Thallium indium telluride (TlInTe2) has a 0.86 eV bandgap. Sc6NiTe2 is metallic, so its bandgap is 0 eV. PbFe2Te4 (E_g = 0.55 eV) is a semiconductor. Bismuth telluride iodide is a narrow-gap material with a bandgap of approximately 0.38 eV. Take the bandgap of CoTeO4 to be 2.42 eV. Cs2TeBr4I2 has a wider bandgap (1.73 eV) than Cd0.2995Hg0.7005Te (0.23 eV). Take the bandgap of calcium monotelluride to be around 4.1 eV. Another example is lithium indium ditelluride (LiInTe2), with a bandgap of 1.5 eV. GeSbBiTe4 is a narrow-gap material with a bandgap of 0.2 eV.